Sr2CaMoO6
Band-gap energy: 2.7 eV

Li2CuMo2O8
Band-gap energy: 1.54 eV

PrMo6Se8
Band-gap energy: 0 eV

Y2Mo4O15
Band-gap energy: 3.5 eV

AgMo6Se8
Band-gap energy: 0 eV

Mo0.8Rh0.2
Band-gap energy: 0 eV